| Compound | Bandgap (eV) |
|---|---|
| Pb0.94Sn0.06Se0.94Te0.06 | 0.16 |
| Sr0.25Pb1.75GeSe4 | 1.45 |
| lead selenate (PbSeO4) | 4.3 |
| Pb0.83Sn0.17Se | 0.11 |
| Pb2Se2O7 | 3.49 |
| Pb5Sb4S11 | 1.32 |
| Au2Pb | 0 |
| PbSnS2 | 1.05 |
| CsPb2Cl0.93Br4.07 | 3.88 |
| Na6Pb3(PS4)4 | 2.7 |